{"formula": "Nb3Al (Pm-3n)", "source": "experimental", "unit cell": "a = 5.183 Å"}
{"formula": "RbC3O3N9H4 (P-1, 100 K)", "source": "experimental", "unit cell": "12.07 Å³ per atom"}
{"formula": "KMnBi (P4/nmm, powder, 8.5 K)", "source": "experimental", "unit cell": "a = 4.723 Å"}
{"formula": "CaTiSiO5 (P21)", "source": "experimental", "unit cell": "11.43 Å³ per atom"}
{"formula": "Sr3Fe2O5 (Immm, powder)", "source": "experimental", "unit cell": "a = 3.517 Å, b = 3.954 Å, c = 20.917 Å"}
{"formula": "Co0.334Ni2.666Sn2S2 (R-3m)", "source": "experimental", "unit cell": "a = 5.451 Å, c = 13.197 Å"}
{"formula": "PtC2S2O8F2 (P21/c, 300 K)", "source": "experimental", "unit cell": "15.75 Å³ per atom"}
{"formula": "EuZnBi2 (I4/mmm, powder, tetragonal layered AMnBi2 type, 300 K)", "source": "experimental", "unit cell": "a = 4.617 Å, c = 21.354 Å"}
{"formula": "Cu7As6Se13 (R3)", "source": "experimental", "unit cell": "a = 14.025 Å, c = 9.61 Å, 20.99 Å³ per atom"}
{"formula": "MnSnPt (F-43m)", "source": "experimental", "unit cell": "a = 6.264 Å, 20.48 Å³ per atom"}
{"formula": "CaV2P2H8O14 (P1)", "source": "experimental", "unit cell": "9.39 Å³ per atom"}
{"formula": "CsCdCl3 (Pm-3m)", "source": "experimental", "unit cell": "a = 5.2 Å, 28.12 Å³ per atom"}
{"formula": "Cs2Bi4O7 (C2/c)", "source": "experimental", "unit cell": "21.30 Å³ per atom"}
{"formula": "GeV4Se8 (F-43m, powder, 300 K)", "source": "experimental", "unit cell": "a = 10.159 Å"}
{"formula": "PtPb (P63/mmc, powder)", "source": "experimental", "unit cell": "a = 4.26 Å, c = 5.47 Å"}
{"formula": "Er4Ru2In0.98Ge4 (C2/m, 173 K)", "source": "experimental", "unit cell": "a = 15.526 Å, b = 4.225 Å, c = 6.916 Å"}
{"formula": "Fe1.986Ge0.014O3 (R-3c)", "source": "experimental", "unit cell": "a = 5.035 Å, c = 13.753 Å"}
{"formula": "YS (Fm-3m)", "source": "experimental", "unit cell": "a = 5.487 Å, 20.65 Å³ per atom"}
{"formula": "CaSe (Fm-3m, powder)", "source": "experimental", "unit cell": "a = 5.932 Å"}
{"formula": "Re0.25W0.75O3 (Pm-3m)", "source": "experimental", "unit cell": "a = 3.752 Å"}
{"formula": "ZnO (P63mc, ceramic, wurtzite, 300 K)", "source": "experimental", "unit cell": "c = 5.208 Å"}
{"formula": "AlClO (Pmmn)", "source": "experimental", "unit cell": "a = 3.61 Å, b = 3.62 Å, c = 7.67 Å, 16.71 Å³ per atom"}
{"formula": "SrMgP2O7 (P21/c, 293 K)", "source": "experimental", "unit cell": "12.72 Å³ per atom"}
{"formula": "Hg2Rh (P4/mmm)", "source": "experimental", "unit cell": "a = 4.551 Å, c = 2.998 Å, 20.70 Å³ per atom"}